CuTaN2's band gap is approximately 1.5 eV. Sr2ZnCu2(SO)2 has a wider band gap (2.7 eV) than SrTaO2N (2.1 eV). For Cu2SrSiS4, E_g = 3.04 eV.